## BAs (F-43m): Rate of redshift (positive means the peak energy falls) under hydrostatic pressure, 0 to 19.4 GPa, of the 1.4 eV photoluminescence peak assigned to carbon donor-acceptor pairs (C on B, C on As) in BAs with trace carbon; the indirect band-edge peak of the same crystal falls faster, at 5.15 meV/GPa
Experimental results
value: 2.06 meV/GPa

## ScCuO2 (R-3m, film): pressure coefficient of the exciton peak energy
Experimental results
value: -5.5 meV/GPa

## SnO2 (P42/mnm, 7 K): Hydrostatic pressure coefficient of the exciton binding energy of rutile SnO2 at 7 K; positive means the exciton is bound more strongly under compression
Experimental results
value: 0.87 meV/GPa

## InSe (R3m, 3-layer polytype): Pressure coefficient dE/dP of the indirect gap from the valence-band maximum at Z to the conduction-band minimum at B, above 1 GPa of hydrostatic pressure (negative: the gap narrows)
Experimental results
value: -22 meV/GPa

## FeSi2 (Cmce): Pressure coefficient dEg/dP of the direct band gap of β-FeSi2 under hydrostatic pressure, from the shift of the optical absorption edge (positive: the gap widens under compression)
Experimental results
value: 15.9 meV/GPa